The bandgap of Ti2Nb is 0 eV, as it is metallic.

E_g(Ti0.95Sb0.05O2) = 3.1 eV.

How wide is the bandgap in Ti0.997V0.003O2? It's approximately 3.16 eV.

Another example is MgTi2O5, with a bandgap of about 3.6 eV.

Sr0.95La0.05TiO3 is known to have a bandgap of 3.02 eV.

Another example is MgTi2(PO5)2, with a bandgap of approximately 3.37 eV.